What is the band gap of AlAs? It is 2.16 eV. E_g(CaAl2S4) = 4.63 eV. MgAlB4 is metallic, so its band gap is 0 eV. CePdAl3 has no band gap: it is a metal.